compound, source, value [V]
"C (P63/mmc): Approximate sample bias of the shallower of two resonant levels at an isolated pair of substitutional O atoms (on sixth-nearest-neighbour sites, assigned by comparison with simulated STM images) in the surface layer of graphite. Negative means an occupied state below the Fermi level; undoped graphite shows no such peak", measured, -0.15
"Li2MnO3 (C2/m, film): Voltage against Li metal of the plateau at which Li is first removed from Li2MnO3, leaving Li vacancies (x from 0.27 to 0.63 in Li2-xMnO3); approximate, measured while charging at 0.1 C, so it includes overpotential and is not the dilute-vacancy limit", measured, 4.6